What is the forbidden gap of PbSb₂S₄? It is around 1.13 eV.

The forbidden gap of Bi₂Pb is 0 eV, as it is metallic.

The valence and conduction bands of Tl₄PbI₆ are separated by 2.35 eV.

What is the forbidden gap of PbTaSe₂? It has none, as it is a metal.

What is the forbidden gap of Pb₃Yb? It has none, as it is a metal.

Going from Pb₉As₄S₁₅ to Na₈Pb₂(Ge₂S₆)₂, the forbidden gap rises from 1.6 eV to 2.43 eV.

The valence and conduction bands of PbClF are separated by 5.2 eV.

What is the forbidden gap of Pb0.85Sn0.15Te? It is about 0.11 eV.

Take the forbidden gap of PbGa₂S₄ to be about 2.38 eV.